composition	unit cell (experimental)
In0.25Ga0.75N (P63mc, wurtzite)	a = 3.289 Å
Ba4LiW2N7 (P2/c)	18.39 Å³ per atom
SiO2 (C2/m, 340 K)	19.52 Å³ per atom
TiSe2 (P-3m1)	a = 3.533 Å, c = 5.995 Å, 21.60 Å³ per atom
Tl4Hg3Sb2As8S20 (Aea2)	a = 11.287 Å, b = 23.389 Å, c = 13.399 Å, 23.90 Å³ per atom
PrGa1.02Si0.98 (I41/amd, 120 K)	a = 4.219 Å
Ag0.855Sn0.145 (P63/mmc)	a = 2.953 Å, c = 4.791 Å
Zn10.29Co2.66 (I-43m, 293 K)	a = 8.911 Å
C6H4Cl5Mo2Se4 (R-3, 25 K)	a = 16.946 Å, c = 14.05 Å, 18.49 Å³ per atom
SiO2 (P41212)	a = 4.964 Å, c = 6.92 Å, 14.21 Å³ per atom
ReB2 (P63/mmc, powder)	a = 2.9 Å, c = 7.476 Å
C6H8CuN5O (P-1, 293 K)	10.01 Å³ per atom
RbH (Fm-3m)	a = 6.037 Å, 27.50 Å³ per atom
LaTe (Fm-3m)	a = 6.436 Å, 33.32 Å³ per atom
Na3SbSe2S2 (I-43m, cubic, random Se/S mixing)	a = 7.346 Å
CdO (Fm-3m, film)	a = 4.696 Å
Co1.4Al1.6O4 (Fd-3m)	a = 8.101 Å
Zn2Ni21B20 (I4/mmm, 293 K)	a = 7.21 Å, c = 14.284 Å, 8.63 Å³ per atom
ScTe (P63/mmc, 293 K)	a = 4.097 Å, c = 13.602 Å, 24.71 Å³ per atom
La2GaNiO6 (R-3c)	a = 5.492 Å, c = 13.224 Å
Cs2MoCl6 (Fm-3m, 293 K)	a = 10.212 Å, 29.58 Å³ per atom
Dy2ScNbO7 (Fd-3m)	a = 10.366 Å
Rb2TbO3 (Cmc21)	a = 10.91 Å, b = 7.39 Å, c = 6.099 Å, 20.49 Å³ per atom
FeNiSi (Pnma, powder)	b = 3.753 Å